Bandgap
- YbPdCu4: 0 eV
- YbTe: 1.8 eV
- YbNbO4: 4.9 eV
- MgYb2S4: 2.5 eV
- YbAl3: 0 eV
- LaYbS3: 1.6 eV
- YbZnSn: 0 eV
- YbOs4Sb12: 0 eV
- YbSe: 1.35 eV
- YbPd: 0 eV